By experiment, one obtains for BaCd2Au (Cmcm) a unit cell of a = 4.633 Å, b = 11.128 Å, c = 8.266 Å.
By experiment, one obtains for BaPt4Ge12 (Im-3, powder, 295 K) a unit cell of a = 8.693 Å.
Measurements on CsAg5Se3 (P42/mnm) yield a unit cell of a = 14.083 Å, c = 4.41 Å, 24.30 Å³ per atom.
By experiment, one obtains for Ti0.465Fe0.48V0.055 (Pm-3m, B2 (CsCl type)) a unit cell of a = 2.98 Å.
Measurements on GaAg (Pm-3m) yield a unit cell of a = 3.171 Å, 15.94 Å³ per atom.
Measurements on Li3SbO4 (P2/c, 293 K) yield a unit cell of 9.49 Å³ per atom.
By experiment, one obtains for BiTeBr (P3m1, powder, 295 K) a unit cell of a = 4.251 Å, c = 6.449 Å.
By experiment, one obtains for Er2O2Se (P-3m1, 100 K) a unit cell of a = 3.792 Å.